Band gap
- BaGa2SiSe6: 2.88 eV
- (Al0.17Ga0.83)2O3: 4.98 eV